For La₂Co₂Se₂O₃, the band gap is around 1.4 eV. What is the band gap of CoAs₂? It is around 0.35 eV. EuCo₂Si₂ has no band gap: it is a metal. E_g(CoGeTe) = 0.6 eV.